Measured properties

Task: give the experimental result for GaV4S8 (R3m, powder, rhombohedral lacunar spinel, 1.5 K).
Answer: saturation moment per atom 0.06769 μB

Task: give the experimental result for CoFeCrAl (Pm-3m).
Answer: saturation moment per atom 0.5 μB